Energy gap
- CuAlS₂: 3.5 eV
- AgGaS₂: 2.7 eV
- CuBiS₂: 1.65 eV
- ZnCe₆Si₂S₁₄: 1.8 eV
- Ba₂FeBiS₅: 1.28 eV
- KEuSiS₄: 1.72 eV
- KSb₅S₈: 1.82 eV
- SrY₂S₄: 3.1 eV
- Tl₂SnS₃: 1.44 eV
- RuS1.96: 1.38 eV